Take the bandgap of Ba3In2Cu2S2O5 to be 1.77 eV. Consider CuTa2O6, which has a bandgap of approximately 2.4 eV. The bandgap in Sr2WO5 amounts to 4.0 eV. Take the bandgap of Ho4O4Se3 to be 1.34 eV. For NaBi3O4Cl2, the bandgap is about 3.04 eV. Ba0.4Sr0.6Nb2O6 (E_g = 3.35 eV) is a wide-gap material. Consider EuC4O4, which has a bandgap of 2.64 eV. What is the bandgap of NpPt3? It has none, as it is a metal. NpSn3 has a bandgap of 0 eV. It is a metal. For NiS2, the bandgap is 0.27 eV.